Cu1.92Zn0.98Ge0.18Si0.85Se4 is characterized by a bandgap of around 1.95 eV. CuIr2S4 exhibits a bandgap of approximately 0.15 eV. Consider Cu2ZnSn0.5Si0.5S4, which has a bandgap of 1.7 eV. The bandgap in CuAlS2 amounts to around 3.5 eV. Consider BaCu3GaS4, which has a bandgap of 2.2 eV. Hf3Co(CuS4)2 is a narrow-gap material whose bandgap is 0.22 eV. How wide is the bandgap in Cu3GdS3? It's 1.62 eV. CsCu2Br3 has a 3.89 eV bandgap. For Rb4CuSb2Cl12, $E_g$ = 0.9 eV. Cu3O4V's bandgap is 1.17 eV.